Ga2Te3's band gap is around 1.1 eV. MgGa2Se4 (I-4) is known to have a band gap of about 2.96 eV. Ga2S3 has a 2.84 eV band gap. GaP0.2As0.8 has a 1.65 eV band gap. Gd3Ga5O12's band gap is approximately 5.7 eV. Al0.2Ga1.8O3 is a wide-gap material whose band gap is about 4.79 eV.